Cs3ZnI5 has a band gap of approximately 4.33 eV.

It takes around 2.37 eV to lift an electron across the band gap of HgI.

The conduction band of TlI lies 2.8 eV above its valence band.

It takes 1.7 eV to lift an electron across the band gap of SbSeI.

Another example is Ba1.8H2.6I, with a band gap of 3.1 eV.

K2TeI6 possesses a band gap of 1.38 eV.